Cs4MnSb2Cl12 is a semiconductor with an energy gap of about 2.98 eV.

Ti3Sb is a metal (Eg = 0 eV).